Reported measurements

compound & method & value [1e-3 1/GPa] \\
\hline
CdCO3 (R-3c, powder, 295 K): Mean volume compressibility, -d(V/V0)/dP, from a linear fit over 0 to 7.6 GPa at room temperature (positive means the cell shrinks under pressure; run 1, V0 taken from the recovered sample) & experiment & 8.95 \\
ScBO3 (R-3c, powder, along a): Linear compressibility of the a axis at ambient pressure, -(1/a)(da/dP), from a Murnaghan fit to lattice constants over 0-18.1 GPa at room temperature; positive means a shrinks under pressure & experiment & 1.13 \\
ZnCO3 (R-3c, powder): Mean volume compressibility, -(ΔV/V0)/ΔP, from a linear fit under hydrostatic pressure from 0 to about 8 GPa at room temperature; positive means that the cell shrinks (first of two runs) & experiment & 7.18 \\
CeRh2Si2 (I4/mmm, powder, along c, 295 K): linear compressibility along the c axis, -(1/c) dc/dP & experiment & 3 \\